Uranium diboride has no bandgap: it is a metal. What is the bandgap of MnU₆? It has none, as it is a metal. What is the bandgap of URuAl? It has none, as it is a metal. The bandgap of Ni₂SnU₂ is 0 eV, as it is metallic. UPt is a metal, with no bandgap. UCoGa has a bandgap of 0 eV. It is a metal. URh₂Ge₂ is a metal, with no bandgap. For uranium beryllide, the bandgap is zero. What is the bandgap of UAu₂In? It has none, as it is a metal. Uranium dibismuthide has a bandgap of 0 eV. It is a metal.